With a band gap of about 0.61 eV, Ge0.946Sn0.054 is a semiconductor. Ag₂BaGeS₄ is a semiconductor. Its band gap is 2.12 eV. Hafnium digermanide is a metal (Eg = 0 eV). Hf₅Ge₃ is metallic, so its band gap is 0 eV.